CuAl0.75Ga0.25O2 is known to have a band gap of approximately 3.17 eV.

AuAl is metallic, so its band gap is 0 eV.

For Al0.66In1.34Se3, the band gap is about 2.2 eV.

With a band gap of about 0.3 eV, Al2Ru is a narrow-gap material.